For Rb4Pb(PSe4)2, Eg = 2.22 eV. Tl4PbI6 is a semiconductor with a bandgap of approximately 2.35 eV. The conduction band of Pb3O4 lies 2.14 eV above its valence band. PbI2 and PbBiO2Br have bandgaps of 2.32 and 2.47 eV, respectively. Eg(CsPbCO3F) = 4.15 eV. How wide is the bandgap in Pb2P2S6? It's around 2.57 eV. The accepted value for the bandgap of Pb0.88Ge0.12Se is 0.28 eV. PbSnF4 is a wide-gap material whose bandgap is around 3.5 eV. For La2PbSe4, the bandgap is 1.26 eV.